Table 6. Forbidden gap of some solids
Material	E_g (eV)
AgIn₅Se₈	1.1
Ag₂S (monoclinic)	1.0
KAg₃Se₂	1.0
AgGaGeS₄	2.8